Table 3. Band gap of some solids
Material	E_g (eV)
LaCuGa3	0
In0.82Ga0.18As	0.54
URuGa	0
lithium gallium telluride (LiGaTe2)	2.31